Silver(II) fluoride is known to have a band gap of 2.2 eV. The conduction band of Pb2Ti4O9F2 lies 3.0 eV above its valence band. Ag2ZrF2(SeO3)2 has a band gap of 3.12 eV. CsPbCO3F possesses a band gap of 4.15 eV. The valence and conduction bands of Ba2SnSe3F2 are separated by around 2.49 eV. The band gap in KBe2BO3F2 amounts to around 8.43 eV.